Ga4SnSe7 is characterized by an energy gap of 2.55 eV. Cu2BaSnSe4 has a 1.72 eV energy gap. The energy gap of Pd2YSn is 0 eV, as it is metallic. For Ba3Sn0.87Bi2.13Se8, the energy gap is 0.79 eV.